Energy gap
- Li5GaSe4: 3.2 eV
- Li2Ti6O13: 3.52 eV